Reported measurements

- Sb2S3 (Pnma, powder, 295 K): Linear coefficient, at zero pressure, of the frequency of the highest Raman mode seen (312 cm-1, tentatively B2g) under hydrostatic pressure (not uniaxial stress); positive means stiffening on compression: value (lab-measured) 1.9 cm-1/GPa
- SiO2 (P3121): Initial (zero-pressure) slope of the frequency of the 128 cm-1 E Raman mode of alpha-quartz with hydrostatic pressure, at room temperature; positive means the mode stiffens on compression: value (lab-measured) 7.9 cm-1/GPa
- Bi2Se3 (C2/m): Pressure coefficient of the Ag(8) Raman mode (172 cm-1 at 9.8 GPa) of monoclinic C2/m beta-Bi2Se3 between about 10 and 19 GPa at room temperature; positive means the frequency rises with pressure: value (lab-measured) 2.12 cm-1/GPa
- CdAl2S4 (I-4): Linear pressure coefficient dω/dP at zero pressure (quadratic fit) shared by the highest longitudinal optical Raman modes, B(LO) at 497 and E(LO) at 500 cm-1; positive means they stiffen under hydrostatic compression: value (lab-measured) 5.75 cm-1/GPa
- Cd(GaS2)2 (I-4): Zero-pressure slope dω/dP of the E(TO) Raman mode at 239.9 cm-1 under hydrostatic pressure (positive: frequency rises on compression): value (lab-measured) 6.9 cm-1/GPa
- ZrSiS (P4/nmm, tetragonal PbFCl-type): Eg(3) at 347 cm-1: value (lab-measured) 4.99 cm-1/GPa
- ZrSiO4 (I41/a, polycrystal): Hydrostatic pressure slope of the reidite Bg Raman mode at 349 cm-1 (ambient), linear fit above 10 GPa at room temperature (intercept 364.8 cm-1; the slope is steeper below 10 GPa); positive means stiffening under compression: value (lab-measured) 1.9 cm-1/GPa
- CaTiO3 (Pnma, orthorhombic perovskite, 300 K): B1g mode at 344 cm-1, linear fit 0-25 GPa: value (lab-measured) 3.27 cm-1/GPa
- C10H8 (P21/c, 295 K): Pressure coefficient dν/dP of the intramolecular Raman mode at 1145.3 cm-1 (ambient); positive = stiffens under hydrostatic pressure: value (lab-measured) 3.1 cm-1/GPa
- Os (P63/mmc, 300 K): Initial slope of the Raman-active E2g phonon frequency with hydrostatic pressure at 300 K (linear term of a quadratic fit up to 14 GPa, 164.9 cm-1 at zero pressure); positive means the mode stiffens on compression: value (lab-measured) 0.73 cm-1/GPa
- Fe(IO3)3 (P63, powder): Pressure coefficient near zero pressure of the highest observed Raman mode (I-O stretch, 829 cm-1 at 0.5 GPa) under quasi-hydrostatic compression, not uniaxial stress; negative means the mode softens as pressure rises: value (lab-measured) -6.41 cm-1/GPa
- Sb (R-3m, 300 K): Linear (zero-pressure) coefficient dω/dP of the Eg Raman mode (110 cm-1) under hydrostatic pressure, from a quadratic fit up to about 8 GPa (uncertainty 0.6); negative means softening: value (lab-measured) -2.4 cm-1/GPa
- SbI3 (R-3): Pressure slope dω/dP of the Tz Raman mode of SbI3 (42.4 cm-1) on hydrostatic compression from 1.1 to 2.4 GPa; negative means the mode softens as pressure rises: value (lab-measured) -0.84 cm-1/GPa
- C (P63/mmc, graphite): E2g G peak, upper reported value: value (lab-measured) 4.7 cm-1/GPa
- GeO2 (P3221, powder): Pressure slope of the frequency of the 164 cm-1 E Raman mode of quartz-type GeO2 (positive = stiffens under compression): value (lab-measured) 0.95 cm-1/GPa
- ScVO4 (I41/amd, powder): Pressure coefficient dω/dP of the ν2(A1g) VO4 bending Raman mode (356.7 cm-1 at ambient pressure) of zircon-type ScVO4, hydrostatic compression to about 8 GPa; positive means the frequency rises with pressure: value (lab-measured) 2.06 cm-1/GPa
- TiZnO3 (R3c, powder): pressure coefficient of the A1(2) ferroelectric soft-mode frequency: value (lab-measured) -0.1 cm-1/GPa
- C (P63/mmc, monolayer, monolayer graphene): G mode (E2g in-plane), linear slope of first four pressure points: value (lab-measured) 5.4 cm-1/GPa
- LiNbO3 (R3c, ferroelectric): A1(LO4), uniaxial compression along x, Z(YY)Z geometry; positive = hardening under compression: value (lab-measured) 2.32 cm-1/GPa
- Bi2Se3 (R-3m): Hydrostatic pressure coefficient of the highest Raman mode, A1g(2), linear fit from 2.4 to 10 GPa, still in the rhombohedral structure; positive means the mode stiffens under compression: value (lab-measured) 2.9 cm-1/GPa
- CaTiO3 (Pnma, orthorhombic perovskite, 300 K): Ag mode at 328 cm-1, linear fit 0-25 GPa: value (lab-measured) 3.11 cm-1/GPa
- MgCO3 (R-3c, polycrystal, 300 K): Pressure slope of the lowest Raman-active lattice mode (Eg, 216 cm-1 at zero pressure) of magnesite under quasi-hydrostatic compression, not biaxial strain, followed to about 13 GPa; positive means the frequency rises with pressure (uncertainty 0.2): value (lab-measured) 2.6 cm-1/GPa
- MgGeO3 (R-3, powder): Linear pressure slope of the Eg O-Ge-O bending Raman mode at 451 cm-1 in ilmenite-type MgGeO3, at room temperature in runs up to 22.4 GPa (positive: frequency rises with pressure): value (lab-measured) 2.909 cm-1/GPa
- MoSe2 (P63/mmc): out-of-plane Ag mode: value (lab-measured) 2.2 cm-1/GPa
- Sb2Te3 (R-3m, nanostructure): Zero-pressure slope dω/dP of the upper A1g Raman mode (166.35 cm-1, the highest mode), the linear term of a quadratic fit over the rhombohedral phase up to about 10 GPa; positive means the mode stiffens under pressure: value (lab-measured) 2.75 cm-1/GPa
- ZnGa2Se4 (I-4, defect chalcopyrite, 300 K): A1 (first A mode), linear coefficient at zero pressure: value (lab-measured) 4.53 cm-1/GPa
- InP (F-43m, doped, zinc blende, 300 K): TO, linear term of quadratic fit: value (lab-measured) 6.099 cm-1/GPa
- Ga2S3 (Cc, powder): Zero-pressure slope with hydrostatic pressure of the A'(2) Raman mode at 87 cm-1 (linear term of a quadratic fit; positive means it stiffens on compression): value (lab-measured) 0.4 cm-1/GPa
- ScVO4 (I41/amd, powder): Pressure coefficient dω/dP of the ν3(B1g) asymmetric V-O stretching Raman mode (817.1 cm-1 at ambient pressure) of zircon-type ScVO4, hydrostatic compression to about 8 GPa; positive means the frequency rises with pressure: value (lab-measured) 5.79 cm-1/GPa
- Cd(GaS2)2 (I-4, 295 K): Zero-pressure slope with hydrostatic pressure of the E(TO) Raman mode at 239.9 cm-1, linear term of a quadratic fit; positive means stiffening on compression: value (lab-measured) 6.9 cm-1/GPa
- P (Cmce): Pressure coefficient dω/dP of the out-of-plane Ag1 Raman mode (near 360 cm-1) of bulk black phosphorus, in the orthorhombic phase below about 5 GPa; positive means the mode stiffens under pressure: value (lab-measured) 5.78 cm-1/GPa
- VO2 (P21/c, monoclinic M1, 300 K): Bg(2) at 260 cm-1, below 13.9 GPa: value (lab-measured) 0.03 cm-1/GPa